Experimental results

## LaScO3 (Pnma, from the absorption and Stokes shift)
Experimental results
Ce3+ emission energy: 3 eV